SrBiClO₂ is a wide-gap material. Its band gap is around 3.5 eV.

The valence and conduction bands of Sr₃Fe₂Cl₂O₅ are separated by 2.2 eV.

The band gap is 4.85 eV in Ga₂O₃ (β), against 2.46 eV in Ba₂CoWO₆.

For Ba₂PbO₄, the band gap is 1.7 eV.

For CeClO, the band gap is 3.05 eV.